Experimental results

Measurements on V (Im-3m, 300 K) yield an elastic constant C44 of 42.6 GPa.
By experiment, one obtains for KRbCl2 (Fm-3m, 300 K) an elastic constant C44 of 5.4 GPa.
Measurements on Mn0.92Al0.92Ni2.16 (Pm-3m) yield an elastic constant C44 of 111 GPa.
By experiment, one obtains for Tm (P63/mmc) an elastic constant C44 of 28.2 GPa.
Measurements on KNO3 (Pnma) yield an elastic constant C44 of 8.35 GPa.
Measurements on Fe (Im-3m, 0 K) yield an elastic constant C44 of 121.9 GPa.
Measurements on PbS (Fm-3m, 300 K) yield an elastic constant C44 of 23 GPa.
By experiment, one obtains for HgSe (F-43m) an elastic constant C44 of 22.7 GPa.
By experiment, one obtains for MgO (Fm-3m, rocksalt) an elastic constant C44 of 155.4 GPa.
Measurements on GaN (P63mc, doped, wurtzite, 300 K) yield an elastic constant C44 of 99.3 GPa.
By experiment, one obtains for YAl3(BO3)4 (R32, 295 K) an elastic constant C44 of 74.9 GPa.
By experiment, one obtains for GaSb (F-43m, 298 K) an elastic constant C44 of 43.16 GPa.
Measurements on RbI (Fm-3m, on a single crystal) yield an elastic constant C44 of 2.78 GPa.
Measurements on TiO2 (P42/mnm) yield an elastic constant C44 of 124 GPa.
Measurements on Ge (Fd-3m, 300 K) yield an elastic constant C44 of 67.08 GPa.
Measurements on FePd (P4/mmm, 300 K) yield an elastic constant C44 of 92 GPa.
Measurements on BaF2 (Fm-3m, 298 K) yield an elastic constant C44 of 25.67 GPa.
By experiment, one obtains for Fe0.95O (Fm-3m) an elastic constant C44 of 48.3 GPa.
By experiment, one obtains for CdS (P63mc) an elastic constant C44 of 15 GPa.
By experiment, one obtains for NaAlSi3O8 (P-1) an elastic constant C44 of 25 GPa.
By experiment, one obtains for CsPbBr3 (Pm-3m, at 420 K, by inelastic neutron scattering, on a single crystal) an elastic constant C44 of 2.45 GPa.
Measurements on Nb (Im-3m, 298 K) yield an elastic constant C44 of 28.69 GPa.
Measurements on InAs (F-43m) yield an elastic constant C44 of 39.59 GPa.
By experiment, one obtains for ZrC (Fm-3m, roughly, at room temperature, from phonon dispersion curves) an elastic constant C44 of 160 GPa.
Measurements on Al2SiO5 (Pnnm) yield an elastic constant C44 of 99.5 GPa.
By experiment, one obtains for Ru (P63/mmc) an elastic constant C44 of 189.1 GPa.
By experiment, one obtains for Si (Fd-3m, diamond cubic, 300 K) an elastic constant C44 of 79.5 GPa.
By experiment, one obtains for SrTiO3 (Pm-3m, cubic perovskite, 300 K) an elastic constant C44 of 122 GPa.
Measurements on GaAs (F-43m, 300 K) yield an elastic constant C44 of 59.44 GPa.
By experiment, one obtains for ZnS (P63mc) an elastic constant C44 of 28.6 GPa.
Measurements on GeO2 (P3221) yield an elastic constant C44 of 37 GPa.
Measurements on Re (P63/mmc, 300 K) yield an elastic constant C44 of 162.5 GPa.